The accepted value for the band gap of AgBi(PSe3)2 is 1.4 eV. Li3AlP2 (Eg = 2.75 eV) is a semiconductor. The band gap is 3.91 eV in Li6PS5I, against 1.0 eV in cadmium tetraphosphide (CdP4). For yttrium phosphate (YPO4), the band gap is 8.1 eV. ZnSnP14 exhibits a band gap of 1.6 eV. The band gap of ThPS is 0 eV, as it is metallic. The band gap in GaInP2 amounts to around 1.9 eV. Consider AsP, which has a band gap of around 0.23 eV. SrSnP is a metal, with no band gap.